The band gap is 2.32 eV for KGaGeSe4, 3.33 eV for CsBa2GeS4Cl, 0 eV for Mn5Ge3, 0.61 eV for Ge0.946Sn0.054, 1.8 eV for cadmium germanium diphosphide, 0 eV for uranium digermanide (UGe2), 1.65 eV for Sr1.3Pb0.7GeSe4, 1.42 eV for Pb2GeSe4, 0 eV for CuGe2Hf and 2.06 eV for NaGe3P3.